TlMo₆O₁₇ has no band gap: it is a metal. The accepted value for the band gap of TlTaS₃ is about 0.78 eV. The band gap of Zr₃Tl is 0 eV, as it is metallic. PdTl₂ has no band gap: it is a metal. Tl₂SiS₃ is known to have a band gap of around 2.6 eV. Tl₃NbS₄ ($E_g$ = 2.58 eV) is a semiconductor. The band gap in ScTlS₂ amounts to 1.51 eV. Consider Tl₃PS₄, which has a band gap of approximately 2.2 eV. TlInS₂ is a semiconductor whose band gap is 2.2 eV. How wide is the band gap in TlSn₂I₅? It's about 2.14 eV.